The bandgap is 3.54 eV for LiBa₂GaS₄, 4.6 eV for LiCoPO₄, 5.6 eV for LiGaO₂, 1.34 eV for LiCu₃TiTe₄, 2.47 eV for Li₂BaSiSe₄ and 1.36 eV for Li₂CoSn₃S₈.